Li2BaSnSe4 is a semiconductor whose band gap is 2.18 eV. Li3CuO3 (E_g = 0.88 eV) is a semiconductor. Lithium zinc nitride (LiZnN) is a semiconductor. Its band gap is 1.98 eV. SrLiAl3N4 is a wide-gap material. Its band gap is 4.7 eV.